BiYWO6
Band gap: 2.71 eV

YInO3
Band gap: 3.8 eV

KYGeS4
Band gap: 3.15 eV

Rh3Y
Band gap: 0 eV